| Crystal | Bandgap (eV) |
|---|---|
| Ba2SrSc2Cu2S2O5 | 3.12 |
| Ba1.764H2.529I | 3.1 |